Elemental potassium (K) is a metal, with no band gap. For KTbSe4, the band gap is 1.65 eV. K2Cd2Te3's band gap is approximately 1.93 eV. For K0.3MoO3, E_g = 0.15 eV. The band gap is 5.11 eV in KCdCO3F, against 1.1 eV in K3Sb (α). With a band gap of about 3.54 eV, potassium tetratitanate (K2Ti4O9) is a wide-gap material. The valence and conduction bands of K2CsSb are separated by approximately 1.0 eV. Consider potassium bismuthate (KBiO3), which has a band gap of 2.04 eV. K3Ta3Si2O13 is a wide-gap material whose band gap is around 4.1 eV.